Laboratory data

## Tl2Sn(AsS3)2 (P-3, at an unstated temperature, by diffuse reflectance)
Lab-measured results
optical gap: 1.68 eV

## CsAgCl2 (Cmcm, powder, UV-vis spectrum)
Lab-measured results
optical gap: 4.17 eV

## CdAl2S4 (I-4, assuming a direct transition, at 85 K, from optical transmittance and reflectance, on a single crystal)
Lab-measured results
optical gap: 3.94 eV

## MoSe2 (R3m, nanostructure, 1 layer, photoluminescence)
Lab-measured results
optical gap: 1.54 eV

## Re3Se4Cl (P-1, photoluminescence)
Lab-measured results
optical gap: 1.48 eV

## BN0.9828S0.0172 (P-6m2, film, 1 layer, UV-vis absorption)
Lab-measured results
optical gap: 5.69 eV

## SnO2 (P42/mnm, film, rutile, UV-VIS transmission)
Lab-measured results
optical gap: 3.56 eV

## C18H42Bi2I9N3 (Pnma, absorption onset)
Lab-measured results
optical gap: 2.02 eV

## Te2Mo (P63/mmc, film, 2 layers, room-temperature photoluminescence)
Lab-measured results
optical gap: 1.07 eV

## Zn0.96Al0.04O (P63mc, doped, wurtzite, optical transmission, 300 K)
Lab-measured results
optical gap: 3.5 eV

## Mo0.5W0.5Se2 (P-6m2, film, 1 layer, micro-photoluminescence, 300 K)
Lab-measured results
optical gap: 1.57 eV

## KBe2BO3F2 (R32, UV absorption edge)
Lab-measured results
optical gap: 8.45 eV

## Ba2CoWO6 (Fm-3m, surface photovoltage at room temperature)
Lab-measured results
optical gap: 2.6 eV

## Sn0.96Co0.01Mo0.03O2 (P42/mnm, doped, rutile-type cassiterite, optical transmission)
Lab-measured results
optical gap: 3.34 eV

## BiClO (P4/nmm, at an unstated temperature, by diffuse reflectance, on a powder of 21 nm crystallites)
Lab-measured results
optical gap: 3.36 eV

## ZnO (P63mc, film, band-to-band photoluminescence)
Lab-measured results
optical gap: 3.21 eV